Al1.04In0.96P2 and AgAlS₂ have band gaps of 2.3 and 3.13 eV, respectively.

AlH₃ is characterized by a band gap of around 3.72 eV.

Al₄SiO₈ exhibits a band gap of 7.7 eV.